| formula | value [degC], lab-measured |
|---|---|
| AlVFe2 (Fm-3m, powder): Chemical order-disorder temperature of Fe2VAl from partly disordered B2 to fully disordered A2, above which Fe also mixes with V and Al (Fe-on-V, Fe-on-Al, V-on-Fe and Al-on-Fe antisites). It is a transition temperature, not a single defect's formation energy | 1190 |